The band gap is 1.43 eV for AgMnO₂, 2.12 eV for CsZnAgS₂, 1.8 eV for Ag₂CrO₄ and 1.72 eV for AgSbS₂.